Experimental results

As measured, LaTe3 (Cmcm) is found to have a unit cell of a = 4.405 Å, c = 4.42 Å.